Reported measurements

## DyMnO3 (Pnma)
Measured results
unit cell: a = 5.842 Å, b = 7.378 Å, c = 5.28 Å, 11.38 Å³ per atom

## C5H7S (P-1, 293 K)
Measured results
unit cell: 9.83 Å³ per atom

## YNiH3SO7 (Pnma, 293 K)
Measured results
unit cell: a = 6.97 Å, b = 7.261 Å, c = 10.292 Å, 10.02 Å³ per atom

## Rh16IrS15 (Pm-3m, cubic miassite type)
Measured results
unit cell: a = 9.914 Å

## CrSi2 (P6222, polycrystal, 97% dense)
Measured results
unit cell: a = 4.43 Å, c = 6.363 Å

## CsMnBi (P4/nmm, powder, 8.5 K)
Measured results
unit cell: a = 4.843 Å

## Li5SnP3 (Fm-3m, powder, cubic, antifluorite-related with mixed Li/Sn tetrahedral sites, 293 K)
Measured results
unit cell: a = 5.987 Å

## LaMn3Ni2 (P6/mmm)
Measured results
unit cell: a = 9.21 Å, c = 4.189 Å, 17.10 Å³ per atom

## Cr4FeCuS8 (F-43m)
Measured results
unit cell: a = 9.907 Å, 17.36 Å³ per atom

## Cs2Cu3SnF12 (R-3m, hexagonal uniform kagome, room-temperature phase, hexagonal setting, 300 K)
Measured results
unit cell: a = 7.142 Å, c = 20.381 Å

## C11H2F4O (P-1, 296 K)
Measured results
unit cell: 11.08 Å³ per atom

## Re3C6O6F11 (Pnma)
Measured results
unit cell: a = 15.3 Å, b = 13.64 Å, c = 8.16 Å, 16.37 Å³ per atom

## NbPO5 (P4/n, 298 K)
Measured results
unit cell: a = 6.39 Å, c = 4.106 Å, 11.97 Å³ per atom

## UTeO (P4/nmm)
Measured results
unit cell: a = 4.012 Å, c = 7.501 Å, 20.12 Å³ per atom

## ZnCu2SnSe4 (I-42m, polycrystal)
Measured results
unit cell: a = 5.692 Å

## Ba0.5Sr0.5SnF4 (P4/nmm, 100 K)
Measured results
unit cell: a = 4.249 Å, c = 11.382 Å

## TbCr3(BO3)4 (R32, powder, 295 K)
Measured results
unit cell: a = 9.469 Å, c = 7.496 Å

## C14H14B2N2O12Pt (P-1, 173 K)
Measured results
unit cell: 9.90 Å³ per atom

## Co3S4 (Fd-3m, powder)
Measured results
unit cell: a = 9.416 Å

## Sr2NaReO6 (P21/c)
Measured results
unit cell: a = 5.674 Å, b = 5.799 Å

## MgBr2 (P-3m1, powder)
Measured results
unit cell: a = 3.81 Å, c = 6.26 Å

## ZnH3C2SN3O4 (P-1, 291 K)
Measured results
unit cell: 10.77 Å³ per atom

## Ni0.5Co0.5S2 (Pa-3)
Measured results
unit cell: a = 5.6 Å

## Ba19In9N9 (C2/m, 293 K)
Measured results
unit cell: 31.00 Å³ per atom